Reported measurements

formula & method & value [emu/g] \\
\hline
ZrO2 (P42/nmc, film): Room-temperature saturation magnetization of an undoped, oxygen-deficient tetragonal ZrO2 film, attributed to O vacancies (amount not given); it almost vanishes when air annealing fills the vacancies & experiment & 0.19 \\
Bi2Te3 (R-3m, nanostructure, 5 K): Ferromagnetic magnetisation per gram at 5 K of undoped hydrothermal Bi2Te3 nanostructures (0.016 emu/g at 300 K); ascribed, from calculations only, to Bi-on-Te antisites on the 6-fold site, whose amount is not given & experiment & 0.053 \\
MgO (Fm-3m, nanostructure, 300 K): Room-temperature saturation magnetization of vacuum-annealed MgO nanoparticles with 2% of the Mg replaced by Al, up from 0.013 emu/g for undoped ones annealed alike; a weak ferromagnetism that the authors attribute mainly to oxygen vacancies & experiment & 0.046 \\
Fe (Im-3m, 4.2 K): Spontaneous (saturation) magnetic moment per gram of ferromagnetic bcc Fe, spins parallel, at 4.2 K & experiment & 222 \\